Table 1. Band gap of some solids
Material	E_g (eV)
Ag8SiSe6	0.97
Ga0.85In0.15Se	1.89
barium titanium selenide (BaTiSe3)	0.2
Cu6GeWSe8	1.59
BaZnSnSe4	1.88
Cd0.56Mg0.44Se	2.7